NbNi2Sn (Fm-3m) | experimental | Sommerfeld coefficient 5.15 mJ/(mol K²)
InNi3 (P63/mmc, with the phonons' share taken from Ni₃Sn, at a low temperature, from the heat capacity, on a sintered polycrystal) | experimental | Sommerfeld coefficient 51.6 mJ/(mol K²)
BaPtP (P213, from 2.0 to 3.2 K, from the heat capacity, on a polycrystal) | experimental | Sommerfeld coefficient 2.7 mJ/(mol K²)